Ca3Ti2O7
Band-gap energy: 3.94 eV

SrSn(PO4)2
Band-gap energy: 3.76 eV

RbPbCO3F
Band-gap energy: 4.1 eV

potassium triniobate
Band-gap energy: 3.7 eV

copper scandium oxide (CuScO2)
Band-gap energy: 3.5 eV

LaMnPO
Band-gap energy: 1.0 eV

Bi5O7I
Band-gap energy: 2.59 eV

zinc ferrite
Band-gap energy: 1.9 eV

magnesium oxide (MgO)
Band-gap energy: 7.8 eV

Ba2GdSbO6
Band-gap energy: 4.46 eV